Table 1. Band gap of some solids
Material	E_g (eV)
LiNb0.55Ta0.45O3	3.97
triniobium aluminide (Nb3Al)	0
Nb3Pt	0
Nb6Sn5	0